The conduction band of Cu2Sn3S7 lies 0.93 eV above its valence band. Consider Tl2Hg3S4, which has a band gap of around 2.05 eV. The band gap of Ti0.2Ta0.8S2 is 0 eV, as it is metallic. Mo6S8 is a metal, with no band gap. KZrCuS3 is characterized by a band gap of about 1.4 eV. The valence and conduction bands of NiC2(SN)2 are separated by around 2.5 eV.